| Crystal | Band gap (eV) |
|---|---|
| Eu₃In₂P₄ | 0.5 |
| Ga0.2In1.8Se3 | 1.98 |
| CuIn2Se3.5 | 1.22 |
| CuGa0.95In0.05S2 | 2.41 |
| NaInS0.5Se1.5 | 2.48 |
| CeInPt₄ | 0 |
| CuInGeSe₄ | 1.26 |
| CuGa0.95In0.05Se2 | 1.65 |
| La₃In | 0 |
| YIn₃ | 0 |